Consider LiZnPS₄, which has a bandgap of approximately 3.38 eV. LiLuF₄ has a 11.0 eV bandgap. How wide is the bandgap in Li₂GeO₃? It's around 6.0 eV. Consider Li0.5Zn0.5Ge1.5Ga0.5N3, which has a bandgap of 3.27 eV. Li0.062Ni0.938O is characterized by a bandgap of about 3.89 eV. LiNiO₂ has a 0.4 eV bandgap. With a bandgap of 4.03 eV, Li₂W₂O₇ is a wide-gap material. Li0.95Zn0.05Ge1.95Ga0.05N3's bandgap is 3.81 eV. LiLu(MoO₄)₂ is a wide-gap material whose bandgap is around 3.58 eV. What is the bandgap of Li₂O₂? It is around 3.0 eV.